Measured properties

By experiment, one obtains for TbTe (Fm-3m, powder, 298 K) a standard entropy of 109.9 J/(mol K).